| Material | Eg (eV) |
|---|---|
| CaAl₂Si₂ | 0 |
| Gd₃Ga₃Al₂O₁₂ | 5.96 |
| TaNi₂Al | 0 |
| CuAlBr₂Cl₂ | 4.39 |